It takes 1.22 eV to lift an electron across the band gap of Sn2SbSe2I3. The valence and conduction bands of (TaSe4)2I are separated by 0.26 eV. SbSeI has a 1.7 eV band gap. CsAu(IO3)4 is a semiconductor with a band gap of 2.6 eV. The conduction band of CsIO2F2 lies 4.5 eV above its valence band. The band gap of Ag0.65Bi0.45I2 is 1.5 eV.